The bandgap is 0.32 eV for PbBi2Se4, 1.41 eV for HgBi2S4, 0 eV for Ba2Bi3 and 0.89 eV for Sr3.00N0.97O0.050Bi1.060.